The band gap is 2.2 eV in Ag₂BaSiS₄, against 1.15 eV in Ba0.35Sr0.65Si2.

RhSi₃Th has no band gap: it is a metal.

It takes 2.6 eV to lift an electron across the band gap of Tl₂SiS₃.

LuPd₂Si₂ is metallic, so its band gap is 0 eV.

The band gap of CeCu₂Si₂ is 0 eV, as it is metallic.